BaTiO3 (Amm2, 295 K): Lowest MgO content at which the orthorhombic phase of BaTiO3 is found at room temperature (undoped BaTiO3 is tetragonal there); Mg doping stabilises the orthorhombic and rhombohedral phases to higher temperatures by measurement -> value 0.5 mol% MgO